For Mn5SiB2, the band gap is zero. With a band gap of about 1.82 eV, BAs is a semiconductor. Take the band gap of B2O3 to be approximately 9.0 eV. The band gap of HoNi2B2C is 0 eV, as it is metallic. Mn2AlB2 has a band gap of 0 eV. It is a metal. The band gap of YbNi2B2C is 0 eV, as it is metallic.